## Ag3AsS3 (R3c, at 632.8 nm, along c)
Experimental results
refractive index: 2.7391

## Mg3(BO3)2 (Pnnm, at 589 nm, least principal value)
Experimental results
refractive index: 1.652

## CdSe (P63mc, film)
Experimental results
refractive index: 2.45

## Na2C2O4 (P21/c, at 589 nm, greatest principal value)
Experimental results
refractive index: 1.592

## CaClF (P4/nmm, at 589 nm, in the basal plane)
Experimental results
refractive index: 1.668

## MgO (Fm-3m, powder, at 589 nm)
Experimental results
refractive index: 1.732

## Pb3O4 (P42/mbc, at 671 nm)
Experimental results
refractive index: 2.42

## Na2Ca2(CO3)3 (Amm2, at 589 nm, middle principal value, 298 K)
Experimental results
refractive index: 1.555

## CdS (P63mc, at 600 nm, along c, 295 K)
Experimental results
refractive index: 2.511

## BeAl2O4 (Pnma, at 589 nm, middle principal value)
Experimental results
refractive index: 1.748

## ZnN2H6Cl2 (Imma, powder, at 589 nm, greatest principal value)
Experimental results
refractive index: 1.624

## Mg2SiO4 (Pnma, at 589 nm, middle principal value)
Experimental results
refractive index: 1.65

## Pb0.552Cd0.273Sr0.175F2 (Fm-3m, at 632.8 nm, 293 K)
Experimental results
refractive index: 1.6792

## Be2BH3O5 (P63, at 589 nm, along c)
Experimental results
refractive index: 1.4928

## LiInS2 (Pna21, at 1064 nm, middle principal value, 293 K)
Experimental results
refractive index: 2.1645

## Sb2PbO6 (P-31m, at 589 nm, along c)
Experimental results
refractive index: 1.92

## CaHPO4 (P-1, at 589 nm, least principal value)
Experimental results
refractive index: 1.587

## Ge3(BiO3)4 (I-43d, at 589 nm)
Experimental results
refractive index: 2.109

## CO (P213, film, at 632.8 nm, 20 K)
Experimental results
refractive index: 1.3

## BaSi2O5 (Pnma, at 656 nm, middle principal value)
Experimental results
refractive index: 1.61

## KIO4 (I41/a, powder, at 589 nm, along c)
Experimental results
refractive index: 1.648

## MoS2 (P63/mmc, at 1550 nm, layered, uniaxial, in the basal plane)
Experimental results
refractive index: 4.07

## ZrS2O12H8 (Fddd, powder, at 589 nm, least principal value)
Experimental results
refractive index: 1.618

## YAlO3 (Pnma, at 620 nm, orthorhombic distorted perovskite (Pbnm), middle principal value, 300 K)
Experimental results
refractive index: 1.933